Reported measurements

TaS2 (P-3m1, powder, in the basal plane, 295 K) was studied experimentally, and its linear thermal expansion coefficient equals 12 10⁻⁶/K.
As measured, Mg3(BO3)2 (Pnnm, powder, 298 K) is found to have a linear thermal expansion coefficient of 10 10⁻⁶/K.
As measured, TiO2 (I41/amd, along c, at 298 K, by synchrotron x-ray diffraction, on a powder) is found to have a linear thermal expansion coefficient of 8.43 10⁻⁶/K.
Li (Im-3m, 298 K) was studied experimentally, and its linear thermal expansion coefficient equals 46 10⁻⁶/K.
As measured, Ca4.9Nd0.1P3O12F (P63/m, in the basal plane, 298 K) is found to have a linear thermal expansion coefficient of 9.4 10⁻⁶/K.
As measured, In (I4/mmm, polycrystal, 298 K) is found to have a linear thermal expansion coefficient of 32.1 10⁻⁶/K.
As measured, SiO2 (P3221, along c, 298.15 K) is found to have a linear thermal expansion coefficient of 7.5 10⁻⁶/K.
As measured, Tc (P63/mmc, at 293 K) is found to have a linear thermal expansion coefficient of 8.18 10⁻⁶/K.
As measured, Zr2Co0.784Ni0.216 (I4/mcm, along c, 303 to 573 K) is found to have a linear thermal expansion coefficient of -4.6 10⁻⁶/K.
As measured, Na0.99CrO2 (R-3m, along c, 300 K) is found to have a linear thermal expansion coefficient of 15.2 10⁻⁶/K.
Nb2O5 (P2/m, powder, along a, 295 to 1273 K) was studied experimentally, and its linear thermal expansion coefficient equals 5.25 10⁻⁶/K.
CaZrO3 (Pnma, along c, 298 to 1675 K) was studied experimentally, and its linear thermal expansion coefficient equals 15.1 10⁻⁶/K.
As measured, NaHSO4 (P-1, powder, along b, 293 to 403 K) is found to have a linear thermal expansion coefficient of 49 10⁻⁶/K.
As measured, CaNdGa3O7 (P-421m, along c, 298 to 773 K) is found to have a linear thermal expansion coefficient of 6.6 10⁻⁶/K.
TaB1.92 (P6/mmm, along c, 300 K) was studied experimentally, and its linear thermal expansion coefficient equals 6.6 10⁻⁶/K.
Ca3TaAl3(SiO7)2 (P321, along c, 295 to 1473 K) was studied experimentally, and its linear thermal expansion coefficient equals 9.15 10⁻⁶/K.
La4Ni3O9.78 (Fmmm, 348 to 1173 K) was studied experimentally, and its linear thermal expansion coefficient equals 13.2 10⁻⁶/K.
As measured, Co0.9Ni0.1Zr2 (I4/mcm, along c, 303 to 573 K) is found to have a linear thermal expansion coefficient of -14 10⁻⁶/K.
As measured, ZrO2 (P21/c, 295 K) is found to have a linear thermal expansion coefficient of 7.07 10⁻⁶/K.
SiC (F-43m, powder, zinc blende (3C, beta), 298 K) was studied experimentally, and its linear thermal expansion coefficient equals 2.4 10⁻⁶/K.
KAlSiO4 (P63, powder, along c, 293 to 1123 K) was studied experimentally, and its linear thermal expansion coefficient equals -6 10⁻⁶/K.
BPO4 (I-4, powder, along c, 298 to 1173 K) was studied experimentally, and its linear thermal expansion coefficient equals 2.1 10⁻⁶/K.
Sm2CuO4 (I4/mmm, polycrystal, 298 to 1173 K) was studied experimentally, and its linear thermal expansion coefficient equals 12.6 10⁻⁶/K.
As measured, Tm (P63/mmc, along c, 295 K) is found to have a linear thermal expansion coefficient of 22.2 10⁻⁶/K.